Y₂FeC₄ has no gap: it is a metal.

LaBiFe₂O₆ is a semiconductor with a gap of 2.17 eV.

$E_g$(LuFe₂O₄) = 0.5 eV.

What is the gap of SmFe₄P₁₂? It has none, as it is a metal.

Hf₃Fe(CuS₄)₂ ($E_g$ = 0.22 eV) is a narrow-gap material.

Consider iron monosilicide (FeSi), which has a gap of 0.06 eV.

For BaFe₄Sb₁₂, the gap is zero.

Strontium iron molybdenum oxide (Sr₂FeMoO₆) has no gap: it is a metal.

Copper(I) ferrite (CuFeO₂) has a 1.5 eV gap.

Dy(FeGe)₂ is a metal ($E_g$ = 0 eV).